Values from experiment

When SnO2 (P42/mnm, from the exciton spectra) is measured, the exciton binding is 0.03 eV.